How wide is the gap in Co0.6Zn0.4Fe2O4? It's 1.32 eV.

Another example is Zn₂NBr, with a gap of 3.28 eV.